CuSnCrS₄
Band gap: 0.9 eV

HgSn
Band gap: 0 eV

Ba₂SnS₃F₂
Band gap: 3.21 eV

Ti(SnO₂)₂
Band gap: 1.5 eV